Band gap
- BaNbO(IO₃)₅: 3.64 eV
- NH₄H₂PO₄: 6.8 eV
- Sr3.00N0.97O0.050Bi1.060: 0.89 eV
- Bi₅O₇I: 2.59 eV
- CeClO: 3.05 eV
- niobium dioxide: 0.88 eV
- CoTeO₄: 2.42 eV
- Cs₂Nb₄O₁₁: 3.7 eV
- Zr₄Rh₂O: 0 eV
- silver(I) iodate: 3.4 eV